K4Ce2Ta10O30 is known to have a band gap of around 2.3 eV. What is the band gap of Ca0.999Eu0.001MgSi2O6? It is around 7.9 eV.